Measured properties

composition	value (measured) [cm-1/GPa]
GdMnO3 (Pnma, powder, orthorhombic perovskite, 300 K): Ag mode at 275 cm-1, 0-20 GPa	1.06
V4GaS8 (F-43m, 295 K): Shift of the 286 cm-1 A1 Raman mode of cubic GaV4S8 per GPa of hydrostatic pressure (not uniaxial stress); positive means it stiffens on compression	3.6
BN (P63/mmc, hexagonal layered, 300 K): E2g intralayer mode, below 13 GPa	4.3
La2Zr2O7 (Fd-3m, powder): Pressure slope of the Raman mode at 514.8 cm-1 (A1g in the authors' assignment) below about 5 GPa at room temperature; positive means the frequency rises with pressure; uncertainty 0.2	3.6
In2S3 (I41/amd, tetragonal defect spinel): A1g(5), linear coefficient at zero pressure	4.4
Sb2S3 (Pnma, powder, 300 K): Linear coefficient, at zero pressure, of the 238 cm-1 B1g Raman mode's frequency under hydrostatic pressure (not uniaxial stress); positive means stiffening on compression	3.7
P (Cmce): Pressure coefficient dω/dP of the out-of-plane Ag1 Raman mode (near 360 cm-1) of bulk black phosphorus, in the orthorhombic phase below about 5 GPa; positive means the mode stiffens under pressure	5.78
Cd(GaS2)2 (I-4, 295 K): Zero-pressure slope with hydrostatic pressure of the highest transverse optical mode, B(TO) at 363 cm-1, linear term of a quadratic fit; positive means stiffening on compression	5.3
Cs3Sb2Br9 (P-3m1, powder, trigonal layered halide perovskite): omega1 (Eg, 30.2 cm-1), below 3 GPa	2.4
Sb2S3 (Pnma, powder, orthorhombic Pnma, 300 K): B1g(2), linear coefficient at ambient pressure	3.5
BN (P63/mmc, hexagonal (hBN)): low-frequency E2g Raman mode	5
Cd(GaS2)2 (I-4): Zero-pressure slope dω/dP of the highest E(TO) Raman mode (361 cm-1) under hydrostatic pressure (positive: frequency rises on compression)	4.6
YTiO3 (Pnma, orthorhombic perovskite (GdFeO3 type), 295 K): linear shift of optical gap in the higher-pressure range (above about 10 GPa)	-145
BP (F-43m, zinc blende, 300 K): TO at Gamma, d(omega)/dP at zero pressure	5.77
SnS2 (P-3m1, powder): Mean pressure slope of the Eg Raman mode of SnS2 (near 206 cm-1), fitted over 0.5 to 31.2 GPa of hydrostatic pressure; positive means the frequency rises with pressure	4.9
CdAl2S4 (I-4): Linear pressure coefficient dω/dP at zero pressure (quadratic fit) of the E Raman mode at 423 cm-1; positive means it stiffens under hydrostatic compression	6.87
LiNbO3 (R3c, ferroelectric): E(TO1), uniaxial compression along x, Z(YY)Z geometry; positive = hardening under compression	1.98
CuBr (F-43m, 10 K): Linear pressure coefficient of the highest-frequency (gamma) component of the anomalous LO Raman band of zincblende CuBr under hydrostatic pressure (not biaxial strain), from a quadratic fit over 0 to 4 GPa at 10 K; positive means it stiffens on compression	4.4
CdAl2S4 (I-4, 295 K): Linear pressure coefficient dω/dP at zero pressure (quadratic fit) of the E(TO) Raman mode at 89.8 cm-1; positive means it stiffens under hydrostatic compression	0.38
MgTiO3 (R-3, powder, 295 K): Pressure slope of the Eg Raman mode at 641 cm-1 (Ti-O stretch), linear fit from 0 to 31 GPa; positive means the frequency rises on compression	4.345
BaO2 (I4/mmm, powder, 295 K): pressure coefficient of the Eg (O2 libration) Raman mode at zero pressure	7.7
LuMnO3 (P63cm, powder, hexagonal, 298 K): E1 mode near 332 cm-1	2.9
In2Se3 (R3m, powder, 295 K): Linear hydrostatic pressure coefficient dω/dP (positive = stiffens) of the A1 Raman mode at 192.8 cm-1 in R3m α-In2Se3, up to about 0.9 GPa at room temperature	1.33
Sb2S3 (Pnma, powder, 295 K): Linear coefficient, at zero pressure, of the 282 cm-1 Ag Raman mode's frequency under hydrostatic pressure (not uniaxial stress), from low-pressure data; negative means softening on compression	-1.61
SmCrO3 (Pnma, polycrystal): pressure coefficient of the Ag(1) Cr-O antistretching Raman mode	5.72
In2O3 (Ia-3, powder, cubic bixbyite, 300 K): Ag mode at 495 cm-1, linear term at zero pressure	3.7
EuCrO3 (Pnma, powder, orthorhombic perovskite, 300 K): Ag(7) R-O vibration mode	0.48
ZnCr2Se4 (Fd-3m, cubic normal spinel, 300 K): T1u infrared mode (1), highest-frequency TO mode	3.68
GeO2 (P3221, powder): Pressure slope of the frequency of the 212 cm-1 Raman mode of quartz-type GeO2 (positive = stiffens under compression)	4.3
HgCr2S4 (Fd-3m, cubic normal spinel, 300 K): T1u IR phonon mode (2), second-highest TO mode, initial linear coefficient	3.8
GdMnO3 (Pnma, powder, orthorhombic perovskite): Ag(2) in-phase MnO6 [010] rotation	1.06
GdCrO3 (Pnma, powder, orthorhombic perovskite, 300 K): Ag(4) octahedral rotation mode	1.93